UPd₂In is a metallic conductor, and has no bandgap. The bandgap in ZnTm₂S₄ amounts to 3.6 eV. TmTe is known to have a bandgap of about 0.3 eV. TmSbPd possesses a bandgap of 0.09 eV. TmNi₂B₂C is a metallic conductor, and has no bandgap. For Tm₂O₃, the bandgap is about 5.4 eV.